Reported measurements

Researchers measured Zn2VO(PO4)2 (I4cm, from the heat capacity, on a polycrystal) and found that its Néel temperature is 3.8 K. When Cu4O3 (I41/amd, roughly) is measured, the Néel temperature is 40 K.